For DyMo6S8, the band gap is zero.

DyV2BiO8 exhibits a band gap of 2.66 eV.

Dysprosium orthovanadate (DyVO4) is a wide-gap material with a band gap of approximately 3.72 eV.

DyNiSb exhibits a band gap of 0.13 eV.

TlDyP2Se6 is a semiconductor. Its band gap is about 2.03 eV.

Take the band gap of lanthanum copper oxytelluride to be 2.31 eV.

Consider copper pyrovanadate, which has a band gap of 2.2 eV.

CsCe2CuSe4 has a band gap of 1.55 eV.

The band gap in copper(I) bromide amounts to about 2.99 eV.

CuTaO3 exhibits a band gap of around 2.23 eV.